[experimental] Sm (R-3m): transverse speed of sound = 1.6 km/s
[experimental] Zn2SiH2O5 (Imm2): transverse speed of sound = 2.8 km/s